The band gap is 2.8 eV for In₂O₃ and 1.5 eV for LiIn₂CuSe₄.